BaSr2Sc2Cu2S2O5
Gap: 3.21 eV

SrCdSnS4
Gap: 2.05 eV

SrBi2O6
Gap: 1.93 eV

Sr2ZnGe2OS6
Gap: 3.3 eV